Band gap
- CsCdCeSe3: 2.4 eV
- CsZnErSe3: 2.63 eV
- Cs2CdGe3S8: 3.38 eV
- CsTaWO6: 3.5 eV
- Cs2SnCl2.68Br3.32: 3.55 eV
- caesium triiodide: 1.79 eV